YGG (Y₃Ga₅O₁₂) is an insulator. Its band gap is around 6.6 eV. What is the band gap of FeGa2.634Al0.366? It is about 0.4 eV. For TiGa₃, the band gap is zero. Er₃GaS₆ is known to have a band gap of 3.08 eV. Another example is GaCuO₂ (Pna21), with a band gap of 1.47 eV. Gadolinium gallium garnet (Gd₃Ga₅O₁₂) has a band gap of approximately 5.7 eV. The band gap in Ga0.6In0.4As amounts to 0.9 eV. For copper gallium telluride, $E_g$ = 1.23 eV. GaP0.8As0.2's band gap is 2.2 eV. GaSe0.32Te0.68 ($E_g$ = 1.77 eV) is a semiconductor.